| Compound | Band-gap energy (eV) |
|---|---|
| Pb2Ti4O9F2 | 3.0 |
| IrTi | 0 |
| Bi12TiO20 | 3.1 |
| SrTiN2 | 1.63 |
| titanium disilicide | 0 |
| titanium dihydride (TiH2) | 0 |
| disodium hexatitanate | 3.5 |
| Fe10Ti10O35 | 2.5 |
| trititanium aluminide | 0 |
| Cs2TiAg2S4 | 2.44 |